ZnRh2O4 ($E_g$ = 2.2 eV) is a semiconductor.

Consider Zn(IO3)2, which has an energy gap of 3.9 eV.

Zn3Ga2Te6 is a semiconductor with an energy gap of approximately 1.53 eV.

For ZnTiO3, $E_g$ = 3.1 eV.